The band gap is 3.25 eV for CsBa₂Nb₃O₁₀ and 1.7 eV for BaNbO₂N.